The bandgap of Na3InP2 is 1.37 eV. For NaInS2, E_g = 2.3 eV.